The conduction band of arsenic selenide (As₂Se₃) lies around 2.1 eV above its valence band. Mn₂As₄H₃₂S₁₆N₈ is characterized by a band gap of 2.31 eV. AsI₃(S₈)₃ is a semiconductor whose band gap is 2.31 eV. CeNiAsO is a metallic conductor, and has no band gap.